| Material | Forbidden gap (eV) |
|---|---|
| CsMg0.25W1.75O6 | 3.5 |
| Pr3WO6Cl3 | 3.34 |
| CuTa2O6 | 2.4 |
| SmInO3 | 4.12 |
| Ca2Sb2O2S3 | 2.36 |
| Ni2Mo3O8 | 1.7 |
| CuNb2O6 | 1.9 |
| SrGa2O4 | 4.7 |
| AgRhO2 | 1.7 |
| C4H4N6O5 | 2.45 |